OsAsS is a semiconductor. Its band gap is approximately 1.3 eV. InAs0.76P0.24 is characterized by a band gap of around 0.61 eV.